formula	unit cell (experimental)
RbAg3Te2 (C2/m)	28.47 Å³ per atom
AgCON (P21/m)	14.89 Å³ per atom
Co1.4Mn1.6Ga (F-43m)	a = 5.826 Å
HIO3 (P212121)	a = 5.541 Å, b = 5.875 Å, c = 7.736 Å, 12.59 Å³ per atom
Cs2MnTe2 (Ibam)	a = 7.963 Å, b = 15.198 Å, c = 7.139 Å
Ba3In2O6 (I4/mmm)	a = 4.192 Å, c = 21.689 Å, 17.33 Å³ per atom
La0.95Ca0.05InO3 (Pnma, 97% dense)	a = 5.92 Å, b = 8.21 Å, c = 5.71 Å
BaMnAsF (P4/nmm, powder)	a = 4.274 Å, c = 9.588 Å